Cd0.89Mn0.11Te ($E_g$ = 1.75 eV) is a semiconductor.

UMn2 is a metal, with no forbidden gap.

Li2MnSn3S8 has a forbidden gap of about 1.28 eV.

MnSiN2 possesses a forbidden gap of 3.5 eV.

MnHg is a metal ($E_g$ = 0 eV).

AgMnO2 possesses a forbidden gap of around 1.43 eV.

For BaFMgBi, the forbidden gap is around 0.9 eV.

What is the forbidden gap of Al2Mg3? It has none, as it is a metal.

With a forbidden gap of around 2.0 eV, MgGeP2 is a semiconductor.

Na4MgSi2Se6 is characterized by a forbidden gap of around 2.85 eV.